For silver carbonate, E_g = 2.5 eV. The gap of Mo3C2 is 0 eV, as it is metallic. E_g(C8H22N2O20) = 4.01 eV. Benzene (C6H6) has a 8.0 eV gap.